For ZrI2, Eg = 0.1 eV. What is the band gap of Tm(IO3)3? It is approximately 4.1 eV. PbI2 possesses a band gap of around 2.32 eV. For Tl6SeI4, the band gap is about 1.86 eV. Another example is TlI, with a band gap of about 2.8 eV. It takes around 2.59 eV to lift an electron across the band gap of GeI2. It takes 1.55 eV to lift an electron across the band gap of Sn2SbS1.5Se0.5I3. With a band gap of 3.74 eV, Cs5Cu3Cl6I2 is a wide-gap material. CuI is characterized by a band gap of about 3.0 eV. Tl6SI4 is characterized by a band gap of approximately 2.04 eV.